Experimental results

NbN (P63/mmc, ceramic, hexagonal epsilon, 300 K) by measurement -> shear modulus 201 GPa
Np (Pnma, polycrystal, 298 K) by measurement -> shear modulus 82.8 GPa
Mg3Al2Si3O12 (Ia-3d, 295 K) by measurement -> shear modulus 92 GPa
Ti3Al (P63/mmc) by measurement -> shear modulus 59 GPa
Ti2AlC (P63/mmc, polycrystal) by measurement -> shear modulus 118 GPa
TiO2 (P42/mnm) by measurement -> shear modulus 111.6 GPa
KCu4Se3 (P4/mmm, polycrystal) by measurement -> shear modulus 13 GPa
Mg2Si0.3Sn0.665Bi0.035 (Fm-3m, doped, cubic antifluorite, 300 K) by measurement -> shear modulus 34.6 GPa